Cs2NaLa0.995Ce0.005Br6 is known to have a band gap of 5.95 eV.

ZnLa2Se4 has a band gap of about 1.86 eV.

Another example is LaOCuSe, with a band gap of around 2.8 eV.

LaAlGe is a metal ($E_g$ = 0 eV).